Measured properties

[lab-measured] LiGaO2 (Fm-3m): unit cell = a = 4.11 Å
[lab-measured] Na2Ta4O11 (R-3c): unit cell = a = 6.21 Å, c = 36.62 Å, 12.0 Å³ per atom
[lab-measured] K3Nb2CuSe12 (P21/c): unit cell = 27.0 Å³ per atom
[lab-measured] CsCu5S3 (Pmma): unit cell = a = 9.63 Å, b = 3.96 Å, c = 8.95 Å, 19.0 Å³ per atom
[lab-measured] BaEr2ZnO5 (Pnma, powder, orthorhombic green phase (BaY2CuO5 type), (Pbnm setting): unit cell = a = 7.05 Å, b = 12.3 Å, c = 5.69 Å
[lab-measured] C10H11NTe (P-1, 294 K): unit cell = a = 7.89 Å, b = 8.39 Å, c = 9.34 Å
[lab-measured] BaCl2 (Pnma): unit cell = a = 7.88 Å, b = 4.73 Å, c = 9.41 Å, 29.2 Å³ per atom
[lab-measured] Ce3CoGe2 (Pnma): unit cell = c = 11.48 Å